Cu1.85Zn0.66Cd0.44SnS4.1 is a semiconductor. Its band gap is 1.41 eV.

Cd₄GeSe₆ has a 1.77 eV band gap.

With a band gap of approximately 0.16 eV, Cd0.2595Hg0.7405Te is a narrow-gap material.

The valence and conduction bands of Li₂CdSnS₄ are separated by 3.26 eV.

The valence and conduction bands of Na₆Cd₇S₁₀ are separated by around 2.62 eV.

Cd0.2995Hg0.7005Te has a band gap of 0.23 eV.